Values from experiment

formula, source, bulk modulus [GPa]
"La5Ti5O17 (P21/c, powder, monoclinic layered perovskite-related, n=5 member of AnBnO3n+2, 295 K)", measured, 142
"NaBSi3O8 (P-1, powder, triclinic feldspar, B ordered in T1o)", measured, 69
"Os (P63/mmc, powder, hcp, 300 K)", measured, 411
"Ba2FeReO6 (Fm-3m, powder, 295 K)", measured, 152
Y (P63/mmc), measured, 41
"Bi(BO2)3 (C2, powder)", measured, 38
"PbSe (Fm-3m, powder, rock salt, 298 K)", measured, 48
"CaO (Fm-3m, powder)", measured, 111
CuAlO2 (R-3m), measured, 200
"KF (Fm-3m, 295 K)", measured, 32
"Cr (Im-3m, powder, bcc, 300 K)", measured, 200
"Ba2YCu3O6.85 (Pmmm, 295 K)", measured, 101